Energy gap
- Ag2CdSiS4: 2.56 eV
- Cd0.89Mn0.11Te: 1.75 eV